Measured properties

## Er3CoGaS7 (P63, powder)
Experimental results
unit cell: a = 9.471 Å

## HfH10C4Se2Cl4 (P21, 120 K)
Experimental results
unit cell: 14.99 Å³ per atom

## C18H19Cl2FeN6O3S2 (Cc, 293 K)
Experimental results
unit cell: a = 8.948 Å, b = 22.429 Å, c = 11.469 Å

## VNbMoTaW (Im-3m)
Experimental results
unit cell: a = 3.187 Å

## BaH2O2 (P21/c, 250 K)
Experimental results
unit cell: 12.48 Å³ per atom

## C8H9BO5 (P-1, 100 K)
Experimental results
unit cell: 9.34 Å³ per atom

## C14H16CoN6O4S2 (P-1, 100 K)
Experimental results
unit cell: 10.72 Å³ per atom

## SrFe0.85Ge0.15O2.79 (Pm-3m)
Experimental results
unit cell: a = 3.901 Å

## Sm2Tl (P63/mmc)
Experimental results
unit cell: a = 5.45 Å, c = 6.79 Å, 29.11 Å³ per atom

## HgO (Pnma)
Experimental results
unit cell: a = 6.613 Å, b = 5.521 Å, c = 3.522 Å, 16.07 Å³ per atom

## FeTe0.99Se0.01 (P4/nmm)
Experimental results
unit cell: a = 3.827 Å, c = 6.286 Å

## C16H16N2O4 (P-1, 173 K)
Experimental results
unit cell: a = 6.719 Å, b = 7.694 Å, c = 8.246 Å